Lu0.5Yb0.5VO4
Bandgap: 3.66 eV

GdV2BiO8
Bandgap: 2.6 eV